The accepted value for the bandgap of K2Sn2S8 is 2.16 eV.

The bandgap of KV3O8 is about 1.91 eV.